Some typical values of the bandgap are 0.3 eV for Pr0.5Sr0.5MnO3, 1.75 eV for Sr2PbO4, 2.3 eV for K4Ce2Ta10O30, 0.06 eV for La3Ir3O11, 3.9 eV for Sr2Nb2O7 and 2.27 eV for Bi2Zr2O7.